FePSe3 (R-3): Abrupt drop in the interlayer spacing (c axis) of FePSe3 as it leaves the R-3 phase at 7-8 GPa of hydrostatic pressure, at room temperature (positive means contraction; approximate) by measurement -> value 9 %